The band gap is 1.7 eV in YVO₃, against 0.4 eV in yttrium iridate (Y₂Ir₂O₇). Y₃Pt₄Ge₁₃ is a metal, with no band gap. It takes around 0.16 eV to lift an electron across the band gap of yttrium platinum antimonide (YPtSb). Y₂InSbO₇ is a semiconductor. Its band gap is 2.62 eV. What is the band gap of YZn? It has none, as it is a metal. What is the band gap of YMo₆S₈? It has none, as it is a metal. What is the band gap of CsZnYSe₃? It is 2.41 eV. With a band gap of 3.15 eV, KYGeS₄ is a wide-gap material. Y₂Mo₄O₁₅ has a band gap of about 3.5 eV.